Table 1. Bandgap of some solids
Material	$E_g$ (eV)
yttrium monosulfide	0
yttrium indate	3.8
ytterbium(II) selenide (YbSe)	1.35
NaYbS2	2.7
YbC6	0
YbInCu4	0
YbFO (YbFeO3)	2.1
Lu0.5Yb0.5VO4	3.66
CsYbZnS3	2.61
Fe2Ge2Yb	0